The forbidden gap is 1.44 eV in CuGaSe0.75Te1.25, against 1.38 eV in La2Mn2Se2O3. What is the forbidden gap of BaHgGeSe4? It is around 2.49 eV. Ga2.25As0.75Se2.25 is a semiconductor with a forbidden gap of around 1.7 eV.